Bandgap
- BaIn2O4: 2.8 eV
- Bi2Zr2O7: 2.27 eV
- GdFe2BiO6: 1.8 eV
- HoCrO3: 3.29 eV
- Hg(CNO)2: 4.4 eV
- La2O3: 6.0 eV